Band gap
- TeO3: 3.25 eV
- AuIn5Te8: 0.77 eV
- CuGaTe2: 1.23 eV
- Rb2TeI6: 1.43 eV
- Bi2TeO5: 3.21 eV
- MnTe: 1.3 eV